Band-gap energy
- LaOBiS2: 1.0 eV
- BiNiO3: 1.1 eV
- Bi0.6Sb1.4Te3: 0.18 eV
- Pd3Bi2Se2: 0 eV
- Cs3Bi2I6Cl3: 2.07 eV
- Cs3Sb1.7Bi0.3Cl9: 2.85 eV
- Hg4BiS2Cl5: 2.52 eV
- AgBiI4: 1.72 eV
- Cs3Bi0.8Sb1.2Br9: 2.45 eV
- BiPO4 (P21/c): 3.85 eV